For Ga2SeTe2, E_g = 1.27 eV. With a band gap of 2.06 eV, Bi2Pd(SeO3)4 is a semiconductor. Pb2V3Se5O18 has a 3.14 eV band gap. Gd2SnSe5 possesses a band gap of about 1.7 eV.